Some typical values of the forbidden gap are 3.0 eV for bismuth pyrotitanate (Bi2Ti2O7), 3.08 eV for AgLu(MoO4)2, 2.36 eV for Sr2CrNbO6 and 1.5 eV for BiAgOS.